Laboratory data

| formula | value [fraction of sites], lab-measured |
|---|---|
| Mn3Al10 (P63/mmc, 296 K): Fraction of the Mn (6h) sites taken by Ni in Ni-doped Mn3Al10 of composition Al20Mn5.37Ni1.31 (4.9 at.% Ni); all three Al sites refine as fully occupied by Al | 0.105 |